Laboratory data

- Nb0.928Rh0.072 (Im-3m, load 9.81 N, 77 K): Vickers hardness (experimental) 3.9 GPa
- Fe3O4 (Fd-3m): Vickers hardness (experimental) 7.4 GPa
- CaMg(SiO3)2 (C2/c, load 0.98 N): Vickers hardness (experimental) 7.7 GPa
- Pt0.911V0.089 (Fm-3m, load 9.81 N): Vickers hardness (experimental) 1.6 GPa
- VB2 (P6/mmm): Vickers hardness (experimental) 27 GPa
- Mn3B4 (Immm): Vickers hardness (experimental) 20 GPa
- NiSbS (P213): Vickers hardness (experimental) 6.1 GPa
- Ta0.9723Re0.0277 (Im-3m): Vickers hardness (experimental) 2 GPa
- WC (P-6m2): Vickers hardness (experimental) 27 GPa
- NiAs2 (Pnnm, load 0.98 N): Vickers hardness (experimental) 7 GPa
- Hg3S2Cl2 (I213, load 0.245 N): Vickers hardness (experimental) 0.47 GPa
- PbSO4 (Pnma, load 0.98 N): Vickers hardness (experimental) 1 GPa
- Pu2Ni17 (P63/mmc, polycrystal, load 0.245 N): Vickers hardness (experimental) 4.9 GPa
- Sc2O3 (Ia-3, polycrystal, 99.8% dense, load 3 N): Vickers hardness (experimental) 11 GPa
- Mo3Si (Pm-3n): Vickers hardness (experimental) 13 GPa
- YB4 (P4/mbm): Vickers hardness (experimental) 28 GPa
- TaNbMoW (Im-3m, load 4.9 N): Vickers hardness (experimental) 4.5 GPa
- TiAu (Pmma, polycrystal, load 2.94 N): Vickers hardness (experimental) 2.8 GPa
- UPt5 (F-43m, polycrystal): Vickers hardness (experimental) 6 GPa
- Gd2Sn2O7 (Fd-3m, polycrystal): Vickers hardness (experimental) 12 GPa
- MgB12C2 (Imma): Vickers hardness (experimental) 30 GPa
- Ta4AlC3 (P63/mmc, polycrystal): Vickers hardness (experimental) 5.1 GPa
- CuBiSeO (P4/nmm, polycrystal): Vickers hardness (experimental) 1.8 GPa
- LaHo2NbO7 (Cmcm, 96.8% dense): Vickers hardness (experimental) 8.9 GPa
- Ta0.049Mo0.951 (Im-3m, load 9.81 N, 300 K): Vickers hardness (experimental) 2.1 GPa